Reported measurements

formula	unit cell (measured)
Cu5As2 (Ibam)	a = 5.977 Å, b = 11.577 Å, c = 5.491 Å, 13.57 Å³ per atom